BaY2NiO5 (Eg = 2.3 eV) is a semiconductor.

La3Ir3O11 is known to have a band gap of 0.06 eV.